Band gap
- Cd0.2945Hg0.7055Te: 0.22 eV
- Cd0.277Hg0.723Te: 0.2 eV